Some typical values of the band-gap energy are 5.53 eV for Lu3Ga5O12 and 4.4 eV for LaGaO3.